Bandgap
- cesium hexachloroplatinate(IV): 2.16 eV
- PtNb: 0 eV
- LaPt3P: 0 eV
- SrPtAs: 0 eV
- Li2Pt3B: 0 eV
- Ba2Pt9B6: 0 eV
- CePt2In7: 0 eV
- CaPtSi3: 0 eV
- Ce3PtIn11: 0 eV
- AlPt: 0 eV